Band gap
- Eu(CdP)2: 1.23 eV
- CoP3: 0.43 eV
- InPS4: 3.44 eV
- Cu3PSe4: 1.35 eV
- Sn2P2Se6: 1.73 eV
- CuGe2P3: 0.9 eV